{"formula": "Cs3Tl2Cl9 (R-3c)", "source": "experimental", "unit cell": "a = 12.796 Å, c = 18.297 Å, 30.89 Å³ per atom"}
{"formula": "Tb2FeAl4Ge2 (I4/mmm, polycrystal)", "source": "experimental", "unit cell": "a = 4.141 Å"}
{"formula": "B7Sb2H9C2 (Pna21, 150 K)", "source": "experimental", "unit cell": "a = 20.48 Å, b = 6.647 Å, c = 6.58 Å, 11.20 Å³ per atom"}
{"formula": "ErH14C4ClO9 (C2/c, 293 K)", "source": "experimental", "unit cell": "9.67 Å³ per atom"}
{"formula": "KNaZnO2 (P21/c)", "source": "experimental", "unit cell": "15.13 Å³ per atom"}
{"formula": "MgCr2O4 (Fd-3m, powder, cubic normal spinel, 300 K)", "source": "experimental", "unit cell": "a = 8.344 Å"}
{"formula": "Mn2O7 (P21/c)", "source": "experimental", "unit cell": "14.65 Å³ per atom"}
{"formula": "Ti6Sn5 (P63/mmc)", "source": "experimental", "unit cell": "a = 9.22 Å, c = 5.69 Å, 19.04 Å³ per atom"}
{"formula": "Si2NCl5 (P21/c)", "source": "experimental", "unit cell": "27.38 Å³ per atom"}
{"formula": "Na0.5Li0.5VO3 (C2/c)", "source": "experimental", "unit cell": "a = 10.179 Å, b = 9.061 Å, c = 5.845 Å"}
{"formula": "Ce6B2C3Br3 (P2/m)", "source": "experimental", "unit cell": "22.21 Å³ per atom"}
{"formula": "C8H32B6CrO2 (P21/c, 193 K)", "source": "experimental", "unit cell": "a = 9.224 Å, b = 8.725 Å"}
{"formula": "LiPS3 (C2/m)", "source": "experimental", "unit cell": "20.67 Å³ per atom"}
{"formula": "CsFeS2 (Immm)", "source": "experimental", "unit cell": "a = 5.42 Å, b = 7.13 Å, c = 11.92 Å, 28.79 Å³ per atom"}
{"formula": "RbPdPS4 (I4/mcm)", "source": "experimental", "unit cell": "a = 8.295 Å, c = 12.228 Å"}
{"formula": "LiEu2H3O (I4/mmm, K2NiF4-type tetragonal)", "source": "experimental", "unit cell": "a = 3.7 Å, c = 13.173 Å"}